Reported measurements

Measurements on CaSi2 (R-3m, 6-layer polytype, 295 K) yield a resistivity of 63 μΩ cm.
Measurements on OsO2 (P42/mnm, 295 K) yield a resistivity of 22 μΩ cm.